GeIrTi is a metal, with no forbidden gap. The forbidden gap of titanium(II) hydride (TiH2) is 0 eV, as it is metallic. The forbidden gap of titanium ditelluride (TiTe2) is 0 eV, as it is metallic. Cobalt metatitanate ($E_g$ = 2.25 eV) is a semiconductor.